Reported measurements

compound	band gap (experimental) [eV]
TeO3 (R-3c, reanalysis of a published diffuse reflectance spectrum)	3.1
SrTiO3 (Pm-3m, powder, diffuse reflectance)	3.28
SbSeI (Pnma)	1.66
CdCu2SnSe4 (I-42m)	0.98
WO3 (P21/c, powder, monoclinic, UV-vis diffuse reflectance)	2.61
GaSe (P63/mmc, powder, diffuse reflectance)	1.92
TiO2 (Pbcn, powder, valence-loss EELS and UV-VIS diffuse reflectance)	3.18
Cs2AgBiBr6 (Fm-3m, powder, cubic double perovskite (elpasolite), diffuse reflectance UV-vis)	2.1
ZnGeN2 (Pna21, film, spectroscopic ellipsometry)	3.1
Hf0.97Cu0.03S2 (P-3m1, optical absorption edge, 295 K)	2.22
LiIO3 (P63, room-temperature experimental gap)	4.37
SnSe0.67S0.3I0.03 (Pnma, orthorhombic layered solid solution, diffuse reflectance, 300 K)	0.97